| Crystal | E_g (eV) |
|---|---|
| LiBa₂GaS₄ | 3.54 |
| Al0.2Ga0.8Sb | 0.94 |